How wide is the band gap in Cs₂MgSn₃Se₈? It's approximately 1.92 eV.

NaAsSe₂ possesses a band gap of about 1.87 eV.